Table 7. Energy gap of some solids
Material	Eg (eV)
Dy4GaSbS9	2.58
CdDy2S4	2.5
CeErS3	1.3
ErB4Rh4	0
erbium sesquisulfide (Er2S3)	2.58
Er2Al3Si2	0